| Compound | E_g (eV) |
|---|---|
| CeCu₂Ge₂ | 0 |
| Pb0.91Ge0.09Se | 0.28 |
| Li₂MgGeO₄ | 5.47 |
| AgLa₃GeS₇ | 2.5 |
| SrGeOS₂ | 3.9 |
| Cu₂GeS₃ | 1.59 |
| KGaGeSe₄ | 2.32 |
| TaIrGe | 1.64 |
| Cs₄GeP₄S₁₂ | 3.1 |
| Tl₄GeSe₄ | 1.6 |